RuS1.96 is known to have a gap of 1.38 eV. Ag₃PS₄ is a semiconductor with a gap of around 2.43 eV. Li₂TeS₃'s gap is around 1.95 eV. MgEr₂S₄ is a semiconductor with a gap of 2.38 eV.